The gap of Ba2As1.25Sb0.75S5 is around 1.82 eV. The valence and conduction bands of TiS3 are separated by 1.07 eV.